Laboratory data

- GaN (P63mc, film): Solubility limit of B on Ga sites in wurtzite GaN grown by MOVPE at 1000 °C on sapphire: the highest B fraction dissolved, about 1% (a limit under epitaxial growth, not an equilibrium value): value (lab-measured) 1 % of Ga sites